| Compound | $E_g$ (eV) |
|---|---|
| Pb9Sb22S42 | 1.48 |
| Li3Sb (hexagonal) | 1.0 |
| antimony sulfide iodide | 1.84 |
| IrSb2 | 0.98 |
| tantalum diantimonide | 0 |
| cadmium monoantimonide | 0.45 |